The band gap is 2.6 eV for NdSF, 2.22 eV for Cu6PS5Cl, 1.55 eV for Cu2BaSnSe3S and 3.38 eV for lithium zinc thiophosphate.